CsGaS₃ is a semiconductor whose band gap is 2.78 eV. What is the band gap of Cs₃Bi₂I₆Br₃? It is about 2.05 eV.